Ba2AsSbSe5 exhibits a band gap of around 1.43 eV.

The accepted value for the band gap of Ca5Ga2Sb6 is 0.43 eV.

What is the band gap of NaSb? It is around 0.82 eV.

InSbMoO6 has a band gap of about 2.9 eV.